Sr2Ni0.6Zn0.4TeO6 is a wide-gap material. Its band gap is 3.8 eV.

The valence and conduction bands of KBa2Ta3O10 are separated by approximately 3.5 eV.